For Ni, the band gap is zero. For Li0.016Ni0.984O, Eg = 3.85 eV. ThNi5 is a metallic conductor, and has no band gap. LiNiPO4 possesses a band gap of 5.1 eV.